The accepted value for the band gap of Fe₂Mo₃O₈ is 1.0 eV.

Consider FeSb₂Te, which has a band gap of around 0.27 eV.

Fe₂B is a metallic conductor, and has no band gap.

The valence and conduction bands of Fe₂B₂O₅ are separated by 3.6 eV.